| Compound | E_g (eV) |
|---|---|
| AGGS (AgGaGeS4) | 2.8 |
| Ga2Se3 (sphalerite) | 1.98 |
| URuGa | 0 |
| (Al0.11Ga0.89)2O3 | 4.88 |
| La3GaS5O | 2.3 |
| Ga5V2 | 0 |